Experimental results

[experimental] Er2Si2O7 (C2/m, powder, C-type thortveitite, monoclinic, 4 K): unit cell = a = 6.853 Å, b = 8.945 Å, c = 4.722 Å
[experimental] YbAu2 (I4/mmm): unit cell = a = 3.633 Å, c = 8.883 Å, 19.54 Å³ per atom
[experimental] RbS (Fm-3m): unit cell = a = 6.93 Å, 41.60 Å³ per atom
[experimental] C20H20F6PS12 (P-1, 293 K): unit cell = 12.97 Å³ per atom
[experimental] PH8C6NO6 (P21/c, 293 K): unit cell = 10.01 Å³ per atom
[experimental] Ti2AlN (P63/mmc, film): unit cell = a = 2.98 Å, c = 13.68 Å
[experimental] C6H9O3N (P212121, 200 K): unit cell = a = 5.012 Å, b = 7.461 Å, c = 18.66 Å, 9.18 Å³ per atom
[experimental] Sr2BN2F (Pnma): unit cell = a = 9.891 Å
[experimental] Ru(CO)4 (Ibam, powder, 295 K): unit cell = b = 14.147 Å
[experimental] Fe1.9Ni0.1O3 (R-3c, nanostructure): unit cell = a = 5.038 Å, c = 13.767 Å
[experimental] Na2UO4 (Pccn): unit cell = a = 5.805 Å, b = 11.708 Å, c = 5.97 Å, 14.49 Å³ per atom
[experimental] VO (Fm-3m): unit cell = a = 4.093 Å, 8.57 Å³ per atom
[experimental] SrPt5 (P6/mmm): unit cell = a = 5.397 Å, c = 4.364 Å, 18.35 Å³ per atom
[experimental] Mn4N (Pm-3m): unit cell = a = 3.867 Å, 11.57 Å³ per atom
[experimental] Cd2PbO4 (Pbam): unit cell = a = 5.671 Å, b = 9.902 Å
[experimental] EuGeS3 (P-1): unit cell = c = 11.76 Å